When YbPO4 (I41/amd, powder) is measured, the bulk modulus is 150 GPa.
Researchers measured CeO2 (Fm-3m, powder) and found that its bulk modulus is 220 GPa.
Researchers measured HfO2 (P21/c) and found that its bulk modulus is 195 GPa.
Researchers measured Mg2SiO4 (Pnma, olivine, 300 K) and found that its bulk modulus is 125 GPa.
Researchers measured SiO2 (P43212) and found that its bulk modulus is 16.4 GPa.
Researchers measured CaMgSi2O6 (C2/c, monoclinic clinopyroxene, 300 K) and found that its bulk modulus is 104.1 GPa.
Researchers measured Mg0.23Mn0.77Cr2O4 (Fd-3m) and found that its bulk modulus is 192.9 GPa.
Researchers measured MgSiO3 (Pnma, orthorhombic perovskite (Pbnm), 300 K) and found that its bulk modulus is 253 GPa.
When LaFeAsO0.95F0.05 (P4/nmm, doped, tetragonal ZrCuSiAs type) is measured, the bulk modulus is 70 GPa.
When Ge2Sb2Te5 (Fm-3m) is measured, the bulk modulus is 39 GPa.
Researchers measured Ti3Al1.1C1.8 (P63/mmc, 300 K) and found that its bulk modulus is 165 GPa.
When YbAl3 (Pm-3m, powder, 295 K) is measured, the bulk modulus is 65.2 GPa.